Cd3In2Te6
Band gap: 1.16 eV

Hg2TeBr3
Band gap: 2.03 eV

ZrGeTe4
Band gap: 0.5 eV

AgPbBiTe3
Band gap: 0.28 eV

Rb2TeCl6
Band gap: 2.38 eV

Ag3AuTe2
Band gap: 0.58 eV